Measured properties

composition & method & value [Al mole fraction] \\
\hline
AlSb (F-43m): Al fraction x in AlxGa1-xSb at which the direct (Gamma) and indirect (L) gaps cross at low temperature; the gap is direct below it, that is, once more than 78% of the Al in AlSb is replaced by Ga & experiment & 0.22 \\